Values from experiment

formula, source, electron mobility [cm²/(V s)]
"AgCl (Fm-3m, Hall, 295 K)", experimental, 50